| Crystal | Eg (eV) |
|---|---|
| ZrSiS | 0 |
| In6S7 | 0.64 |
| AgLaSiS4 (P21/c) | 3.33 |
| Y4GaSbS9 | 2.06 |
| Ag6PS5Cl | 2.01 |
| NiGa2S4 | 1.5 |
| PdSSe | 0.65 |
| Cs2CdGe3S8 | 3.38 |
| Sm2Ti2S2O5 | 2.0 |
| RbGaGeS4 | 3.26 |